For Na2Ga2SiS6, the band gap is 3.93 eV.

Na2La2Ti3O10 is a wide-gap material with a band gap of around 3.5 eV.

The accepted value for the band gap of NaSn0.5Fe0.5S2 is around 1.5 eV.

The band gap of Mo2N is 0 eV, as it is metallic.

LiZnN is a semiconductor whose band gap is about 1.98 eV.

SrTaO2N's band gap is about 2.1 eV.

Consider CoC2(SN)2, which has a band gap of approximately 3.2 eV.

YN and CH6BF4N3 have band gaps of 1.5 and 6.42 eV, respectively.

Take the band gap of SrSi2O2N2 to be around 5.88 eV.